The accepted value for the energy gap of SnS1.88Se0.12 is about 2.01 eV.

Tin hexaselenohypodiphosphate possesses an energy gap of 1.73 eV.